Measurements on HgIBr (Cmc21, approximate absorption edge from UV-vis diffuse reflectance) yield a band gap of 2.7 eV. Measurements on GaAs (F-43m, zincblende, spectroscopic ellipsometry, 300 K) yield a band gap of 1.4 eV.